Neodymium(III) sulfide (Nd2S3)'s band gap is 2.65 eV. Cu2ZnSn0.3Ge0.7S4 possesses a band gap of about 1.98 eV.